The valence and conduction bands of Y2Ta2O5N2 are separated by approximately 2.2 eV.

Ba2Si5N8 is a wide-gap material with a band gap of 4.43 eV.